| Crystal | Eg (eV) |
|---|---|
| Bi2Te1.5S1.5 | 0.2 |
| BiZn2VO6 | 2.4 |
| ZnBi2O6 | 1.8 |
| Bi3Te | 0 |
| CuBiSeCl2 | 1.33 |
| BiSnSbO6 | 2.83 |
| Sr2F2Bi0.667S2 | 1.85 |
| Cs2BiAgCl6 | 2.77 |
| HgBi2S4 | 1.41 |
| PbBi2O6 | 1.92 |